Q: What unit cell has been measured for Fe2CuGa (F-43m, polycrystal, 295 K)?
A: a = 5.86 Å.

Q: What unit cell has been measured for KNaV2O6 (C2/c)?
A: a = 10.57 Å, b = 10.08 Å, c = 5.81 Å.

Task: give the experimental result for Li3GdB2O6 (P21/c).
Answer: unit cell 10.5 Å³ per atom

Task: give the experimental result for CdSiO3 (P21/c).
Answer: unit cell a = 6.95 Å, b = 7.26 Å, c = 15.07 Å

Task: give the experimental result for Na3BiO4 (P2/c).
Answer: unit cell 13.1 Å³ per atom

Q: What unit cell has been measured for Nd2NiRuO6 (P21/c, powder)?
A: a = 5.43 Å, b = 5.68 Å.

Q: What unit cell has been measured for EuGa3(BO3)4 (R32)?
A: a = 9.46 Å, c = 7.47 Å.

Task: give the experimental result for Si2Ni6B (P-62m).
Answer: unit cell a = 6.11 Å, c = 2.9 Å, 10.4 Å³ per atom

Q: What unit cell has been measured for Mn3SbN0.91 (P4/mmm, 295 K)?
A: a = 4.18 Å, c = 4.29 Å.

Q: What unit cell has been measured for AlC3NS2Cl5 (P-1, 293 K)?
A: 22.6 Å³ per atom.

Q: What unit cell has been measured for Rb3Mo2Cl9 (P63/mmc)?
A: a = 7.16 Å, c = 17.02 Å, 27.0 Å³ per atom.

Task: give the experimental result for HoCo2Si2 (I4/mmm, polycrystal).
Answer: unit cell a = 3.89 Å, c = 9.69 Å

Task: give the experimental result for Tb2FeAl4Ge2 (I4/mmm, polycrystal).
Answer: unit cell a = 4.14 Å

Q: What unit cell has been measured for C8H6O (P21/c, 100 K)?
A: 9.8 Å³ per atom.

Task: give the experimental result for Cu2Fe2Ge4O13 (P21/m, monoclinic).
Answer: unit cell a = 12.1 Å, b = 8.5 Å, c = 4.87 Å

Task: give the experimental result for Bi2Pd (C2/m).
Answer: unit cell a = 12.74 Å, b = 4.25 Å, c = 5.67 Å

Task: give the experimental result for NaB9H10C (Pna21, 298 K).
Answer: unit cell a = 9.98 Å, b = 10.64 Å, c = 7.83 Å, 9.9 Å³ per atom

Q: What unit cell has been measured for ZrAs1.40Se0.50 (P4/nmm)?
A: a = 3.75 Å, c = 8.07 Å.

Task: give the experimental result for C8H9N3S (P21, 113 K).
Answer: unit cell 9.6 Å³ per atom

Q: What unit cell has been measured for Cs2KAgF6 (Fm-3m)?
A: a = 9.18 Å, 19.3 Å³ per atom.

Task: give the experimental result for Sr3ReO5Cl2 (Cmcm).
Answer: unit cell a = 5.65 Å, b = 13.19 Å, c = 11.11 Å

Task: give the experimental result for BaPS3 (Pc, 298 K).
Answer: unit cell a = 6.74 Å

Q: What unit cell has been measured for MnWO4 (P2/c)?
A: 11.5 Å³ per atom.

Task: give the experimental result for SrTi0.75Zr0.25O3 (Pm-3m).
Answer: unit cell a = 3.96 Å